Experimental results

| composition | value [1e-6 per K], measured |
|---|---|
| CrSb (P63/mmc, powder): Linear thermal expansion coefficient of the a axis over 360-600 K, where the A-type antiferromagnetic Cr moment is falling on heating; negative means a shrinks as the order weakens; total value, phonon part included | -6.55 |
| CrSb (P63/mmc, powder): Linear thermal expansion coefficient of the c axis over 360-600 K, where the A-type antiferromagnetic Cr moment is falling on heating; positive means c lengthens as the order weakens; total value, phonon part included | 56.97 |
| CrTe (P63/mmc, powder): Thermal expansion coefficient of the a axis (about the same for c) in paramagnetic CrTe just above the Curie temperature. Positive means expansion on heating; in the ferromagnetic state just below the transition the a-axis value is -65e-6 per K | 28 |